How wide is the band gap in AgI (wurtzite)? It's approximately 3.0 eV.

BiSeI has a 1.32 eV band gap.

Going from Cs₃Bi₂I₆Br₃ to PbSbO₂I, the band gap rises from 2.05 eV to 2.48 eV.

Pb2.8SBr1.8I1.9 is a semiconductor whose band gap is around 2.29 eV.

SnSe0.67S0.3I0.03 is known to have a band gap of around 0.97 eV.

It takes about 1.5 eV to lift an electron across the band gap of Sn₂SbS₂I₃.

CsI is characterized by a band gap of about 6.2 eV.

HgI has a band gap of 2.37 eV.

The valence and conduction bands of Rb₂TeI₆ are separated by 1.43 eV.